The band gap is 1.95 eV for Ag6PS5Br and 1.61 eV for Cu2CdGeS1.6Se2.4.